Values from experiment

When Y3Pt (Pnma, ceramic, cementite Fe3C-type orthorhombic, calorimetric) is measured, the Debye temperature is 180 K.